Values from experiment

Researchers measured Nb2Pb2Se4O15 (C2/c, 293 K) and found that its unit cell is 15.4 Å³ per atom.
When SrEr2O4 (Pnma, powder, orthorhombic Pnam, Pnam setting, 298 K) is measured, the unit cell is a = 10.04 Å, b = 11.87 Å, c = 3.39 Å.
When MnSn9O20 (P42/mnm) is measured, the unit cell is a = 4.73 Å, c = 3.18 Å.
When K2PdC4S4N4 (P21/c) is measured, the unit cell is 20.2 Å³ per atom.